RbPbPSe₄ (E_g = 2.07 eV) is a semiconductor.

The band gap in CuAlSe₂ amounts to around 2.67 eV.

The band gap of Tl₂HgGeSe₄ (1.28 eV) is narrower than that of Ba₃In₂Ag₂Se₂O₅ (1.44 eV).

For Bi₂TeSe₂, the band gap is approximately 0.25 eV.

The accepted value for the band gap of PbSeO₃ is 3.17 eV.

CdSe0.4Te0.6 has a wider band gap (1.4 eV) than SnSe (0.9 eV).

With a band gap of 3.3 eV, CdLa₂O₂Se₂ is a wide-gap material.

The band gap of Ga2Se0.6Te2.4 is 1.2 eV.